The bandgap of Ba1.9Eu0.1MgSi2O7 is 6.89 eV. Ba0.999Eu0.001ClI possesses a bandgap of 6.26 eV. The bandgap of Eu(CdP)₂ is 1.23 eV. Europium is a metal (Eg = 0 eV).